Take the gap of CuAlBrCl₃ to be 4.39 eV.

Al₄SiO₈ exhibits a gap of 7.7 eV.

For CaAl₂Si₂, the gap is zero.

Ti₃Al has a gap of 0 eV. It is a metal.